{"formula": "CoPt (P4/mmm, film): Room-temperature saturation magnetization of Pt-rich L10 CoPt with 53.6 at.% Pt (error 68 emu/cm3); a near-stoichiometric film with 49.0 at.% Pt, grown alike, has 895 +/- 85 emu/cm3, so the drop with excess Pt is within the errors", "source": "experimental", "value [emu/cm3]": 807}